{"formula": "HoFe11Mo (I4/mmm, for Fe, 6 K)", "source": "experimental", "ordered moment [μB]": 2.1}
{"formula": "Nd2Mo2O7 (Fd-3m, roughly, at 1.6 K, by neutron diffraction, on a single crystal, for Mo)", "source": "experimental", "ordered moment [μB]": 1.3}
{"formula": "Mn5Ge3 (P63/mcm, hexagonal D8_8 (Mn5Si3 type), for Mn, 2 K)", "source": "experimental", "ordered moment [μB]": 2.82}
{"formula": "BaFe2As2 (Fmmm, 122-type, antiferromagnetic, for Fe)", "source": "experimental", "ordered moment [μB]": 0.9}
{"formula": "SrCo1.6Ni0.4As2 (I4/mmm, for Co, 2 K)", "source": "experimental", "ordered moment [μB]": 0.13}
{"formula": "Gd(SiNi)2 (I4/mmm, polycrystal, for Gd, 2 K)", "source": "experimental", "ordered moment [μB]": 7}
{"formula": "Ba4Ru2.76Ir0.24O10 (Cmce, for Ru, 5 K)", "source": "experimental", "ordered moment [μB]": 1.01}
{"formula": "NdRhIn5 (P4/mmm, for Nd)", "source": "experimental", "ordered moment [μB]": 2.5}
{"formula": "Cu0.959Mg0.041GeO3 (Pmma, for Cu, 1.3 K)", "source": "experimental", "ordered moment [μB]": 0.24}
{"formula": "Ba2NiOsO6 (P-3m1, powder, for Os, 5 K)", "source": "experimental", "ordered moment [μB]": 0.34}
{"formula": "Mn3Ge (P63/mmc, hexagonal, breathing kagome, for Mn, 10 K)", "source": "experimental", "ordered moment [μB]": 2.2}
{"formula": "Si(NiO2)2 (Pnma, powder, for Ni, 2 K)", "source": "experimental", "ordered moment [μB]": 2.08}
{"formula": "YbPd2Sn (Fm-3m, powder, for Yb, 0.03 K)", "source": "experimental", "ordered moment [μB]": 1.4}
{"formula": "Eu2SiO4 (P21/c, for Eu)", "source": "experimental", "ordered moment [μB]": 6.36}
{"formula": "CoPt (P4/mmm, for Pt)", "source": "experimental", "ordered moment [μB]": 0.3}
{"formula": "Al2Np (Fd-3m, by neutron diffraction, on a polycrystal, for Np)", "source": "experimental", "ordered moment [μB]": 1.5}
{"formula": "ZnV2O4 (I41/amd, powder, for V, 1.8 K)", "source": "experimental", "ordered moment [μB]": 0.65}
{"formula": "Cr (Im-3m, for Cr)", "source": "experimental", "ordered moment [μB]": 0.4}
{"formula": "Ba0.75K0.25Fe2As2 (Fmmm, for Fe, 1.7 K)", "source": "experimental", "ordered moment [μB]": 0.456}
{"formula": "YbMnO3 (P63cm, hexagonal manganite, for Mn, 13 K)", "source": "experimental", "ordered moment [μB]": 3.41}
{"formula": "BaMn2P2 (I4/mmm, powder, ThCr2Si2-type tetragonal, for Mn)", "source": "experimental", "ordered moment [μB]": 4.2}
{"formula": "HoMnSi (Pnma, for Mn, 2 K)", "source": "experimental", "ordered moment [μB]": 2.67}
{"formula": "CsCr0.98Al0.02F4 (P-62m, for Cr, 1.5 K)", "source": "experimental", "ordered moment [μB]": 1.14}
{"formula": "GdCrO4 (I41/amd, powder, for Cr, 2 K)", "source": "experimental", "ordered moment [μB]": 1}
{"formula": "Mn2VGa (Fm-3m, with roughly 8% anti-site disorder, at 6 K, by neutron diffraction, for Mn)", "source": "experimental", "ordered moment [μB]": 1.28}
{"formula": "Ba2NdRuO6 (P21/c, powder, for Nd, 7 K)", "source": "experimental", "ordered moment [μB]": 2.3}
{"formula": "Ba0.875K0.125Fe2As2 (Fmmm, for Fe, 1.7 K)", "source": "experimental", "ordered moment [μB]": 0.697}
{"formula": "CeMnGe (P4/nmm, powder, for Ce, 2 K)", "source": "experimental", "ordered moment [μB]": 2.24}
{"formula": "Li2Mn(SO4)2 (P21/c, powder, for Mn, 1.85 K)", "source": "experimental", "ordered moment [μB]": 4.59}
{"formula": "Ni2SnU2 (P4/mbm, at 5 K, by neutron diffraction, on a single crystal, for U)", "source": "experimental", "ordered moment [μB]": 0.87}
{"formula": "PrMn2Si2 (I4/mmm, powder, for Mn, 1.8 K)", "source": "experimental", "ordered moment [μB]": 2.48}
{"formula": "RbCo2Se2 (I4/mmm, for Co)", "source": "experimental", "ordered moment [μB]": 0.59}